For Yb₃In₃Ge₂Au, the bandgap is zero.

YbMnO₃ has a 1.35 eV bandgap.

YbAl₂ is a metal, with no bandgap.

The bandgap of YbPd₂Sn is 0 eV, as it is metallic.

YbC₆ is a metal, with no bandgap.

For ZnYb₂S₄, E_g = 2.5 eV.